For Pb2Ti4O9F2, the gap is approximately 3.0 eV. EuCuBi has a gap of 0 eV. It is a metal. Eu2MnGe2S6O is known to have a gap of 2.34 eV. EuCu2SiS4 has a gap of about 2.36 eV. Take the gap of EuCdGeS4 to be approximately 2.5 eV. The gap of ZnEuGeS4 is 2.26 eV. EuNiGe3 is a metallic conductor, and has no gap. EuO is characterized by a gap of 1.12 eV. Consider EuSe, which has a gap of around 1.8 eV. With a gap of approximately 2.35 eV, Eu2ZnGe2S6O is a semiconductor.